What is the energy gap of ZrAl? It has none, as it is a metal. Consider Al0.28In1.72Se3, which has an energy gap of 2.0 eV. LaAlO3 has a 5.6 eV energy gap. Li5AlSe4 is known to have an energy gap of around 3.65 eV. For AlMo3, the energy gap is zero. CuAlBr3Cl has a 4.39 eV energy gap. What is the energy gap of AlPt? It has none, as it is a metal. Ni3Al is a metal, with no energy gap. Zr3Al has no energy gap: it is a metal. Ti2AlC is a metal (E_g = 0 eV).